The band gap is 1.6 eV for BaSe3, 3.7 eV for BaSe, 1.72 eV for Cu2BaSnSe4, 2.3 eV for BaCu2S2, 3.65 eV for BaSn(PO4)2, 3.33 eV for CsBa2GeS4Cl, 2.57 eV for Ba2AlSbS5, 3.09 eV for K2BaSnS4, 1.65 eV for Ba3In2O5Cu2S1.5Se0.5 and 4.4 eV for Ba3Zn6(TeO6)(Si2O7)2.